How wide is the band gap in thulium orthochromite? It's 3.29 eV. Take the band gap of chromium tantalate (CrTaO4) to be 2.82 eV.